The band gap in RbVO3 amounts to around 3.1 eV. Sr0.98Ba0.02SnO3's band gap is 3.97 eV. The band gap in Bi2Zr2O7 amounts to about 2.27 eV. The conduction band of VOCl lies about 2.0 eV above its valence band. With a band gap of 1.32 eV, Dy4O4Se3 is a semiconductor. Ge(SeO3)2 possesses a band gap of 5.27 eV. PbFe0.5Nb0.5O3 is a semiconductor whose band gap is 2.67 eV. Consider Ba2V2O7, which has a band gap of 3.09 eV. For Li2RuO3, the band gap is approximately 0.11 eV. Ag2Mo3Te3O16 (Eg = 2.85 eV) is a semiconductor.